Bi(BO2)3 is a wide-gap material whose gap is 4.55 eV.

UO3 and PbBiO2Cl have gaps of 2.3 and 2.55 eV, respectively.

The accepted value for the gap of Ti4O7 is about 0.25 eV.

The gap in CuYO2 amounts to 3.5 eV.

The gap of Sr3V2O8 is 3.75 eV.